The bandgap is 1.0 eV for Ca₂CdAs₂, 0.7 eV for InAs0.66P0.34, 0 eV for CaCsFe₄As₄ and 1.92 eV for Ba2As2S4.8Se0.2.